Measured properties

HoCo3B2 (P6/mmm) | measured | unit cell c = 3.023 Å
CuNb3O8 (P21/c, powder) | measured | unit cell b = 5.07 Å
LaFe1.7Ni0.3Si2 (I4/mmm) | measured | unit cell a = 4.054 Å, c = 10.1 Å
Nb2Ni3Ga (P63/mmc) | measured | unit cell a = 4.885 Å
Ba5Er8Zn4O21 (I4/m) | measured | unit cell a = 13.702 Å, c = 5.684 Å, 14.04 Å³ per atom
P2Pt (Pa-3) | measured | unit cell a = 5.696 Å, 15.40 Å³ per atom
Ti2CuNi (Pmma) | measured | unit cell b = 2.92 Å
In2O3 (I213) | measured | unit cell a = 10.12 Å, 12.96 Å³ per atom
ScRhGe (Pnma, powder) | measured | unit cell a = 6.511 Å
LiMgCrF6 (P42/mnm) | measured | unit cell c = 9.017 Å
RbAlF4 (Pmmn) | measured | unit cell a = 7.207 Å, b = 7.212 Å, c = 6.24 Å, 13.51 Å³ per atom
Ba3Ga2P6H6O18 (R-3, 293 K) | measured | unit cell a = 15.716 Å, c = 12.679 Å, 12.91 Å³ per atom
CeNbO4 (C2/c) | measured | unit cell 13.52 Å³ per atom
Mn0.92Fe1.08AlB2 (Cmmm) | measured | unit cell a = 2.93 Å, b = 11.024 Å, c = 2.898 Å
C5H8O5 (C2, 173 K) | measured | unit cell 9.06 Å³ per atom
NdMn2Si2 (I4/mmm) | measured | unit cell a = 4.015 Å, c = 10.542 Å, 16.99 Å³ per atom